The accepted value for the band gap of magnesium selenide is 4.05 eV.

Eg(RbCuZrSe3) = 0.95 eV.

Pd17Se15 has a band gap of 0 eV. It is a metal.

Na4MgSi2Se6 is known to have a band gap of about 2.85 eV.

Lithium selenogallate is a wide-gap material whose band gap is around 3.57 eV.

How wide is the band gap in zinc monoselenide (ZnSe)? It's around 2.7 eV.